Sc0.9Yb0.1BO3 (R-3c, along c) by measurement -> Vickers hardness 11 GPa
NbC (Fm-3m) by measurement -> Vickers hardness 19 GPa
WB (I41/amd, polycrystal) by measurement -> Vickers hardness 31 GPa
Rh0.978Ru0.026Pt0.006Ni0.006As (Pnma, load 0.49 N) by measurement -> Vickers hardness 7.1 GPa
TaWB2 (Cmcm, 98.2% dense, load 0.98 N) by measurement -> Vickers hardness 33 GPa
HfTa4C5 (Fm-3m, 97.7% dense, load 9.8 N) by measurement -> Vickers hardness 17 GPa
Pt0.705Rh0.295 (Fm-3m) by measurement -> Vickers hardness 0.86 GPa
Ir2Si (Pnma, polycrystal, load 0.1 N) by measurement -> Vickers hardness 12 GPa